{"formula": "Pd17Se15 (Pm-3m, by electrical resistivity, on a polycrystal)", "source": "experimental", "superconducting temperature [K]": 2.2}
{"formula": "Ta (Im-3m)", "source": "experimental", "superconducting temperature [K]": 4.5}
{"formula": "YRh4B4 (P42/nmc)", "source": "experimental", "superconducting temperature [K]": 11}
{"formula": "La3S4 (I-43d, by two different methods)", "source": "experimental", "superconducting temperature [K]": 8.2}
{"formula": "LuGa3 (Pm-3m, give or take 0.25, by magnetisation, heat capacity and resistivity, on a single crystal)", "source": "experimental", "superconducting temperature [K]": 2.2}
{"formula": "NbRuB (Pmma)", "source": "experimental", "superconducting temperature [K]": 3.1}
{"formula": "YSi3Ni (Cmmm, by magnetisation, heat capacity and resistivity, on single crystals)", "source": "experimental", "superconducting temperature [K]": 1.4}
{"formula": "La(GePt)2 (P21/c, by ac susceptibility, on a powder)", "source": "experimental", "superconducting temperature [K]": 0.41}